compound, source, value [micrometre]
"NaI (Fm-3m): Wavelength of the weak sub-gap luminescence band of the F centre (I vacancy holding one electron) in NaI, emitted from its relaxed excited state", measured, 2.2